For Ba2YGaTe5, $E_g$ = 1.08 eV.

Li0.2Zn0.8Ge1.2Ga0.8N3 has a 3.16 eV band gap.

Another example is (Al0.17Ga0.83)2O3, with a band gap of 4.98 eV.

It takes about 0.64 eV to lift an electron across the band gap of Ga0.938In0.062As0.059Sb0.941.

PuGa3 is metallic, so its band gap is 0 eV.

Ga0.6In0.4Sb exhibits a band gap of 0.4 eV.